Kr exhibits a band gap of 11.61 eV.

KBe2BO3F2 is an insulator with a band gap of 8.43 eV.

Another example is K2Ag2Sn2S6, with a band gap of 2.43 eV.

KV3Sb5 has a band gap of 0 eV. It is a metal.

K2TeI6 is a semiconductor with a band gap of approximately 1.38 eV.

Another example is K2Hg3Sn2S8, with a band gap of around 2.4 eV.

K7NbAs4's band gap is about 1.8 eV.

It takes approximately 2.38 eV to lift an electron across the band gap of K2Na2Sn3S8.

K3Ta2S11 is a semiconductor whose band gap is about 2.21 eV.

Another example is KVO3, with a band gap of about 3.1 eV.